[experimental] LaYbO3 (Pnma): Néel temperature = 2.7 K